Values from experiment

Q: What Young's modulus has been measured for Ta0.5Fe0.5 (R-3m)?
A: 271 GPa.

Q: What Young's modulus has been measured for HfSiO4 (I41/amd, powder)?
A: 297 GPa.

Task: give the experimental result for Nb6.9Co6.1 (R-3m).
Answer: Young's modulus 251 GPa

Q: What Young's modulus has been measured for Ta0.79Ti0.21C (Fm-3m)?
A: 536 GPa.

Q: What Young's modulus has been measured for Ti2SC (P63/mmc, ceramic, hexagonal 211 MAX phase, 300 K)?
A: 290 GPa.

Q: What Young's modulus has been measured for Mo0.523Ti0.467C0.010 (Im-3m, 295 K)?
A: 159.6 GPa.

Q: What Young's modulus has been measured for Tb (P63/mmc)?
A: 55.7 GPa.

Task: give the experimental result for Ti0.65Ta0.11V0.24C (Fm-3m).
Answer: Young's modulus 482 GPa

Task: give the experimental result for Sc2Si2O7 (C2/m, ceramic, beta (type C), 300 K).
Answer: Young's modulus 229 GPa

Task: give the experimental result for ZrCoSb (F-43m).
Answer: Young's modulus 201 GPa

Q: What Young's modulus has been measured for Ti0.55Ta0.44V0.01C (Fm-3m)?
A: 536 GPa.

Q: What Young's modulus has been measured for Mo5SiB2 (I4/mcm)?
A: 383 GPa.

Q: What Young's modulus has been measured for Ti7.072Nb2.928 (Im-3m)?
A: 64.2 GPa.

Q: What Young's modulus has been measured for Al2O3 (R-3c)?
A: 401.2 GPa.

Task: give the experimental result for Nb4AlC3 (P63/mmc).
Answer: Young's modulus 306 GPa

Task: give the experimental result for LiH (Fm-3m, powder).
Answer: Young's modulus 77.6 GPa